Reported measurements

HfTe6Cl6 (Pbcm) | experimental | unit cell a = 10.948 Å, b = 10.863 Å, c = 13.25 Å, 30.30 Å³ per atom
AgCu2PS4 (Pmn21, 293 K) | experimental | unit cell a = 7.632 Å, b = 6.292 Å, c = 6.176 Å
MgB4H18O16 (P-1) | experimental | unit cell 8.56 Å³ per atom
KCO3 (P21/c) | experimental | unit cell 15.44 Å³ per atom